| Crystal | Band gap (eV) |
|---|---|
| Zn0.9Mn0.1Ga2Se4 | 2.34 |
| manganese diboride (MnB₂) | 0 |
| manganese difluoride (MnF₂) | 9.0 |
| dimanganese boride (Mn₂B) | 0 |
| manganese disulfide (MnS₂) | 2.0 |
| manganese monogermanide | 0 |
| Mn₂As₄H₃₂S₁₆N₈ | 2.31 |
| MnAs₃H₄S₆N | 2.08 |
| Li₃CaMnN₃ | 1.19 |
| calcium manganite (CaMnO₃) | 1.55 |